| Crystal | Gap (eV) |
|---|---|
| Cu0.11Li0.89GaO2 | 3.0 |
| Y4GaSbS9 | 2.06 |
| Y3GaO6 | 5.49 |
| In0.7Ga0.3As | 0.58 |
| Ga0.4In1.6Se3 | 2.04 |
| CuGa0.25In0.75Se2 | 1.13 |